Al0.28In1.72Se3 has a 2.0 eV energy gap. YbAl3 has no energy gap: it is a metal. PuAl2 is a metal (Eg = 0 eV). NbNi2Al has an energy gap of 0 eV. It is a metal. Al23O27N5 has a 6.2 eV energy gap. Zr3Al3C5 is metallic, so its energy gap is 0 eV.